The accepted value for the band gap of LiCl is 9.4 eV.

The band gap in LiInO₂ amounts to around 4.0 eV.

Li₂Ga₂GeS₆'s band gap is 3.51 eV.

The valence and conduction bands of LiZnN are separated by approximately 1.98 eV.